Experimental results

By experiment, one obtains for RuS2 (Pa-3, 3.2e+17 carriers per cm³, Hall, 295 K) an electron mobility of 310 cm²/(V s).
By experiment, one obtains for CdS (P63mc, in the basal plane, drift, 295 K) an electron mobility of 265 cm²/(V s).
Measurements on VFe0.95Sb (F-43m, 1.1e+20 carriers per cm³, Hall, 300 K) yield an electron mobility of 46 cm²/(V s).
By experiment, one obtains for CuInSe2 (I-42d, film, 650 nm, 2.7e+13 carriers per cm³, Hall, 300 K) an electron mobility of 790 cm²/(V s).
Measurements on BP (F-43m, film, 4e+18 carriers per cm³, 295 K) yield an electron mobility of 140 cm²/(V s).